SiC (F-43m, 6-layer polytype, powder): Volume reduction from zinc-blende to rocksalt SiC at 62.4 GPa, relative to zinc blende in the same diffraction pattern (positive means rocksalt is smaller) by measurement -> value 16.5 %
Mg2SiO4 (Fd-3m): Shortening of the octahedral Mg-O bond of ringwoodite between ambient pressure and 7.9 GPa of hydrostatic pressure (not uniaxial stress); positive means shorter by measurement -> value 1.8 %
Bi2Te3 (R-3m, surface, (0001) face, rhombohedral quintuple-layer structure): contraction of first interlayer distance d1 (Te-Bi) relative to bulk, Te-terminated; positive number means contraction by measurement -> value 1 %
MoSe2 (P63/mmc, powder): Approximate decrease of the in-plane lattice constant a of 2H-MoSe2 between ambient pressure and about 60 GPa, as a percentage of its ambient value (positive means contraction) by measurement -> value 10 %
GaN (P63mc, film): Increase of the second-neighbour Er-Ga distance (3.23 to 3.26 A) in GaN with under 0.4% Er over the Ga-Ga distance in undoped GaN (positive: longer) by measurement -> value 2 %
Tl (P63/mmc, powder, 295 K): Relative volume change of Tl on going from hcp to fcc at the transition near 3.5 GPa and room temperature (negative: fcc is denser) by measurement -> value -0.5 %
LaCo5 (P6/mmm, powder, 295 K): Size of the anomalous extra contraction of the c axis at 12 GPa, beyond its smooth compression, from the isostructural collapse that sets in near 10 GPa (positive means c is shorter; approximate) by measurement -> value 0.3 %
Te2Pd (P-3m1, 300 K): In-plane resistivity of PdTe2 at 300 K under 2.49 GPa of hydrostatic pressure, as a percentage of its ambient-pressure value (approximate; it falls smoothly with pressure) by measurement -> value 80 %